formula	value (measured) [ratio, E(17.5 kbar)/E(ambient)]
ZrH (P42/mmc, powder): Factor by which the hydrogen optical phonon energies of gamma-ZrH are multiplied under 17.5 kbar (1.75 GPa) of hydrostatic pressure, relative to ambient pressure. Above 1 means stiffening: the bands rise uniformly by about 3%	1.03